| Crystal | Band gap (eV) |
|---|---|
| LuRh2 | 0 |
| LuMnO3 | 1.1 |
| LuPd3 | 0 |
| Lu3NbO7 | 3.8 |
| Ge10Ir4Lu5 | 0 |
| LuFe2O4 | 0.5 |